| Compound | Bandgap (eV) |
|---|---|
| EuCo2Si2 | 0 |
| ReSi1.75 | 0.15 |
| Mn15Si26 | 0.7 |
| Ca2Si5N8 | 4.96 |
| Ag2PbSiS4 | 1.87 |
| MgSiAs2 | 1.83 |